Bandgap
- ZnBaOS: 3.9 eV
- zinc nitride fluoride (Zn₂NF): 2.8 eV
- ZnGaTe₂: 1.2 eV
- CsZn0.25W1.75O6: 3.5 eV
- Ce₂Zn₁₇: 0 eV
- CsZnGdTe₃: 2.12 eV